PrZnAsO and NdGaO3 have bandgaps of 1.9 and 3.8 eV, respectively.

Na2La2Ti3O10 is characterized by a bandgap of 3.5 eV.

The bandgap of NH4Be2BO3F2 is approximately 8.12 eV.

The valence and conduction bands of Bi2TeO5 are separated by approximately 3.21 eV.

C7H8N2O2 is characterized by a bandgap of around 2.49 eV.

CaMnGe2O6 exhibits a bandgap of 3.44 eV.

It takes around 3.7 eV to lift an electron across the bandgap of MgTiO3.

Take the bandgap of Ba3Sc2Ag2Se2O5 to be around 2.58 eV.

It takes 3.51 eV to lift an electron across the bandgap of Sr3Ti2O5F4.